Band gap
- Sr2ZnGe2OS6: 3.3 eV
- ZnYb2S4: 2.5 eV
- Cu2Ga2.4ZnS5.6: 2.3 eV
- ZnGeAs2: 1.15 eV